The band gap in BaTa₂V₂O₁₁ amounts to 2.36 eV.

What is the band gap of OsTa? It has none, as it is a metal.

The conduction band of Sr₄Ta₂O₉ lies around 4.81 eV above its valence band.

Barium metatantalate has a 4.1 eV band gap.

The accepted value for the band gap of LaTa₃O₉ is 3.87 eV.

The conduction band of copper(II) tantalate (CuTa₂O₆) lies approximately 2.4 eV above its valence band.

For copper tantalum sulfide, E_g = 2.75 eV.

The conduction band of RbTaN₂ lies approximately 2.5 eV above its valence band.

Calcium tantalum oxynitride is a semiconductor whose band gap is 2.4 eV.

Ta0.5Hf0.5N0.5O1.5 is known to have a band gap of 2.27 eV.